Reported measurements

According to lab measurements, Gd (P63/mmc, for ¹⁵⁵Gd, at 4.2 K, by Mössbauer spectroscopy, on a polycrystal, for Gd) has a quadrupole coupling of 108 MHz.
According to lab measurements, RbVO3 (Pbcm, for ⁸⁷Rb, by nuclear magnetic resonance, on a single crystal, for Rb) has a quadrupole coupling of 9.69 MHz.
In the laboratory, TiO2 (P42/mnm, for ⁴⁹Ti, at room temperature, by nuclear magnetic resonance, on a powder, for Ti) shows a quadrupole coupling of 13.8 MHz.
In the laboratory, NaGaO2 (Pna21, for ⁶⁹Ga, by solid-state NMR, on a powder, for Ga) shows a quadrupole coupling of 5.84 MHz.
In the laboratory, LaF3 (P-3c1, for ¹³⁹La, by nuclear magnetic resonance, on a powder, for La) shows a quadrupole coupling of 15.9 MHz.
In the laboratory, CaBr2 (Pnnm, for ⁷⁹Br, by solid-state NMR, for Br) shows a quadrupole coupling of 75.1 MHz.
According to lab measurements, Ag2CrO4 (Pnma, for ⁵³Cr, at 295 K, by nuclear magnetic resonance, for Cr) has a quadrupole coupling of 4.1 MHz.
In the laboratory, K2SO4 (Pnma, for ³³S, by solid-state NMR, for S) shows a quadrupole coupling of 0.959 MHz.
According to lab measurements, La2Sn2O7 (Fd-3m, for ¹⁷O, at the site where it is larger, at room temperature, by magic-angle-spinning NMR, on a powder, for O) has a quadrupole coupling of 3.3 MHz.
In the laboratory, SrCO3 (Pnma, for ⁸⁷Sr, by nuclear magnetic resonance, on a powder, for Sr) shows a quadrupole coupling of 8.4 MHz.
In the laboratory, CsSnCl3 (P21/c, for ¹³³Cs, at room temperature, from NMR spinning sidebands, on a powder, for Cs) shows a quadrupole coupling of 0.19 MHz.
According to lab measurements, MoS2 (P63/mmc, for ⁹⁵Mo, by magic-angle-spinning NMR, on a powder, for Mo) has a quadrupole coupling of 3.61 MHz.
In the laboratory, TiO2 (I41/amd, for ⁴⁹Ti, at room temperature, by nuclear magnetic resonance, on a powder, for Ti) shows a quadrupole coupling of 4.79 MHz.
According to lab measurements, SrWO4 (I41/a, for ⁸⁷Sr, by nuclear magnetic resonance, on a powder, for Sr) has a quadrupole coupling of 22.4 MHz.